compound, source, unit cell
Mn2Sn (P63/mmc), measured, "a = 4.392 Å, c = 5.457 Å, 15.19 Å³ per atom"
MgVO3 (Cmc21), measured, "a = 5.243 Å, b = 10.028 Å, c = 5.29 Å, 13.91 Å³ per atom"
La8NiGe5 (Pmmn), measured, "a = 15.586 Å, b = 18.384 Å, c = 11.351 Å, 29.04 Å³ per atom"
Ba3In2O5Cu2Se2 (I4/mmm), measured, a = 4.22 Å
CoCO3 (R-3c), measured, "a = 4.658 Å, c = 14.958 Å, 9.37 Å³ per atom"
BaNdFe2O5 (P4/mmm), measured, "a = 3.972 Å, c = 7.668 Å, 13.44 Å³ per atom"
"La0.95Sr0.05GaO3 (Pnma, 90% dense)", measured, b = 7.767 Å
"ReB2 (P63/mmc, powder, hexagonal ReB2 type)", measured, "a = 2.901 Å, c = 7.482 Å"